Reported measurements

[lab-measured] BaLiH3 (Pm-3m, powder): unit cell = a = 4.024 Å
[lab-measured] Mn3Rh (Pm-3m, powder): unit cell = a = 3.815 Å
[lab-measured] ScPtAl (Pnma, 295 K): unit cell = a = 6.428 Å, b = 4.29 Å, c = 7.545 Å
[lab-measured] BaBe2Si2O7 (Pm): unit cell = 11.05 Å³ per atom
[lab-measured] C3H4N3 (C2/c, 223 K): unit cell = 9.93 Å³ per atom
[lab-measured] EuMo5O8 (P21/c, 293 K): unit cell = 11.63 Å³ per atom
[lab-measured] ZnMnO3 (R-3, powder): unit cell = a = 4.965 Å, c = 13.785 Å
[lab-measured] SrCu2B2O6 (I-42m, 100 K): unit cell = a = 8.991 Å, c = 6.648 Å, 12.21 Å³ per atom
[lab-measured] CuInS0.8Se1.2 (I-42d, 300 K): unit cell = a = 5.677 Å, c = 11.418 Å
[lab-measured] RbC8 (Fddd): unit cell = a = 4.926 Å, b = 8.532 Å, c = 22.471 Å
[lab-measured] C3H4ON (P21/c, 100 K): unit cell = 9.13 Å³ per atom
[lab-measured] ZnFe2O4 (Fd-3m, nanostructure, 295 K): unit cell = a = 8.446 Å
[lab-measured] Pb0.939Sr0.061Te (Fm-3m, rock salt): unit cell = a = 6.485 Å
[lab-measured] YbIr2Si2 (I4/mmm, powder, ThCr2Si2-type (I-type, body-centred tetragonal)): unit cell = a = 4.035 Å, c = 9.828 Å
[lab-measured] C8H8I2NO2Rh (P-1, 150 K): unit cell = 14.70 Å³ per atom
[lab-measured] Cs2NaFeC6N6 (P21/c): unit cell = 19.83 Å³ per atom
[lab-measured] Nb3In (Pm-3n, powder): unit cell = a = 5.3 Å
[lab-measured] KUF6 (C2/m, 100 K): unit cell = a = 11.441 Å
[lab-measured] C16H12O4S10 (P-1, 110 K): unit cell = a = 8.76 Å, b = 10.072 Å, c = 25.881 Å
[lab-measured] Ti0.91Ta0.09O2 (I41/amd, film, 293 K): unit cell = a = 3.793 Å, c = 9.542 Å
[lab-measured] OsC4Cl2O4 (C2/c): unit cell = 17.95 Å³ per atom
[lab-measured] Cs4Th2P5Se17 (P21/c, 223 K): unit cell = 31.46 Å³ per atom
[lab-measured] SnS1.6Se0.4 (P-3m1, CdI2-type layered): unit cell = c = 5.97 Å
[lab-measured] YbRh1.86Co0.14Si2 (I4/mmm): unit cell = a = 4.003 Å, c = 9.846 Å